Sr2Ni0.4Zn0.6TeO6
Band gap: 3.86 eV

Ti0.995Cu0.005O2
Band gap: 3.17 eV

Li2MnO3
Band gap: 2.17 eV

K4Nb6O17
Band gap: 3.3 eV

Li2MgGeO4
Band gap: 5.47 eV

Eu2O3
Band gap: 4.3 eV

Sr2GaSbO6
Band gap: 3.83 eV

Gd3WO6Cl3
Band gap: 3.65 eV

Sr2Sb2O7
Band gap: 4.0 eV

Li2PdO3
Band gap: 2.29 eV